{"formula": "InCuTe2 (I-42d, 295 K): Band-gap bowing parameter of CuIn1-xAlxTe2 at 295 K: the x^2 coefficient of Eg = 0.97 + 0.59x + 0.50x^2 eV over Al fraction x = 0 to 1 (positive: the gap lies below the straight line between CuInTe2 and CuAlTe2)", "source": "experimental", "value [eV]": 0.5}
{"formula": "CdSe (F-43m, nanostructure, 295 K): Energy by which the deep-level emission (1.65 eV) lies below the band-edge emission (2.15 eV) in 4 nm zinc blende CdSe nanocrystals with 5.5% of the Cd replaced by Cu; compensating Se vacancies may contribute to it", "source": "experimental", "value [eV]": 0.5}
{"formula": "AlN (P63mc, film): Direct band gap at the zone centre of AlN in the zinc-blende structure instead of wurtzite (the fundamental gap of this phase is indirect); the gap itself, not a shift", "source": "experimental", "value [eV]": 5.93}
{"formula": "AlGaAs2 (F-43m): Thermal barrier for recapture of a free conduction electron by the Se DX centre in Se-doped AlxGa1-xAs (positive; tabulated for the alloy with no Al fraction stated)", "source": "experimental", "value [eV]": 0.18}
{"formula": "SiO2 (P3121): Energy of the hole at a neutral Al atom on a Si site in alpha-quartz (dilute limit) when it is trapped on one of the two less favourable oxygen ligands, relative to the ground state with the hole on one of the other two ligands (positive = higher in energy)", "source": "experimental", "value [eV]": 0.03}
{"formula": "ZnSe (F-43m): Band-gap bowing parameter b of Se-rich ZnSe1-xOx, approximate (positive b means the gap lies b·x(1-x) below the straight line from ZnSe to ZnO)", "source": "experimental", "value [eV]": 8}
{"formula": "WS2 (P-6m2, film, 1 layer): Direct optical gap (photoluminescence peak) of monolayer WS2 on SiO2/Si at a hydrostatic pressure of 4.0 GPa, up from about 1.95 eV at ambient pressure", "source": "experimental", "value [eV]": 2.08}
{"formula": "Ga2O3 (C2/m, film): Net widening of the optical gap (valence band maximum to Fermi level; conduction band filling minus gap narrowing) of beta-Ga2O3 with 1% of Ga replaced by Si (nominal; 2.6e20 electrons per cm3), relative to a film with 0.01% Si; positive means wider", "source": "experimental", "value [eV]": 0.2}
{"formula": "GaSb (F-43m, film, 14 K): Band gap (first electron to heavy-hole photoluminescence peak, 14 K) of a GaSb/AlSb superlattice with (100) interfaces, not (111), and unequal layers: 11.6 monolayers of GaSb and 3.0 of AlSb per period", "source": "experimental", "value [eV]": 1.03}
{"formula": "MgO (Fm-3m): Photon energy of the optical absorption band that Na adds inside the MgO gap: the neutral [Na]0 centre, a dilute Na+ on a Mg site with a hole trapped on a neighbouring oxygen. It is a vertical bound-polaron (hole transfer) transition, not a thermal acceptor level or a change of the host's band gap", "source": "experimental", "value [eV]": 1.58}
{"formula": "CdTe (F-43m): Height above the valence-band maximum of the deep acceptor level that sets the hole density in Pb-doped CdTe (5e18 to 5e19 Pb per cm3 in the melt); the authors link it to acceptor defects that compensate the Pb donor, not to isolated Pb on a Cd site", "source": "experimental", "value [eV]": 0.39}
{"formula": "Al2GaN3 (P63mc, film): Effective thermal barrier for the metastable neutral Ge donor to capture an electron and return to the negative DX state in Al0.65Ga0.35N (positive = barrier height; fit with the prefactor fixed at 1e8)", "source": "experimental", "value [eV]": 0.135}
{"formula": "Ga2O3 (R-3c, film, in the basal plane): Bowing parameter b of the lowest direct transition of corundum (AlxGa1-x)2O3 for light polarised perpendicular to c, with E = (1-x)E(Ga2O3) + x E(Al2O3) - b x(1-x); positive means below the straight line. Films up to x = 0.59, with a literature value for Al2O3", "source": "experimental", "value [eV]": 1.31}
{"formula": "TlInTe2 (I4/mcm): Activation energy of conduction from a defect level in p-type TlInTe2 with excess Te (TlInTe2.04, Te taken to be interstitial): the larger of the values along and across the chains, against 0.35 eV without excess Te", "source": "experimental", "value [eV]": 0.32}
{"formula": "GaP (F-43m): First acceptor level (-/0, Fe2+/Fe3+) of dilute Fe on the Ga site of GaP, above the valence-band top, from the Hall effect against temperature and infrared absorption at 300 K (an older value, uncertain by 0.05 eV)", "source": "experimental", "value [eV]": 0.7}
{"formula": "BAs (F-43m): Indirect band gap (photoluminescence peak) under a hydrostatic pressure of 19.4 GPa, down from 1.73 eV at zero pressure", "source": "experimental", "value [eV]": 1.62}